Measured properties

When La2C3 (I-43d) is measured, the unit cell is a = 8.817 Å. When SrLi3MnN3 (R-3) is measured, the unit cell is a = 5.859 Å, c = 19.086 Å, 11.82 Å³ per atom.